CdSnO3
Band gap: 3.0 eV

CeSbSe2O
Band gap: 0.6 eV